For YRu4P12, the forbidden gap is zero. Y4O4Se2.83 (Eg = 1.28 eV) is a semiconductor. Another example is Y2Mo4O15, with a forbidden gap of 3.5 eV. YIr2Si2 has no forbidden gap: it is a metal.